| Crystal | $E_g$ (eV) |
|---|---|
| Ba₅Ta₄O₁₅ | 3.9 |
| NdInO₃ | 4.13 |